Bandgap
- K2SnAs2S6: 1.89 eV
- SnSe0.87S0.1I0.03: 0.93 eV